The accepted value for the band gap of TmV₂BiO₈ is approximately 2.61 eV. Consider Nd₄Se₃O₄, which has a band gap of 1.87 eV.